Table 2. Band gap of some solids
Material	Eg (eV)
Ag2CdSiS4	2.56
Sr2ScO3CuS	3.17
KCuCe2S6	1.8
CdSnSCl2	2.87
indium monosulfide (InS)	1.9
Bi2Te1.5S1.5	0.2